The forbidden gap in Bi0.5Na0.5TiO3 amounts to around 3.3 eV. AgBi has no forbidden gap: it is a metal.